Table 8. Gap of some solids
Material	$E_g$ (eV)
K2Zn3S4	3.7
K4Nb6O17	3.3
KYGeS4	3.15
KB3P2S10	3.49
K2Mg0.5Zn2.5Se4	3.06
KV3O8	1.91
Na0.2K0.8AsSe2	2.07
K3WO3F3	4.3
K2BaSnS4	3.09
K2Na2Sn3S8	2.38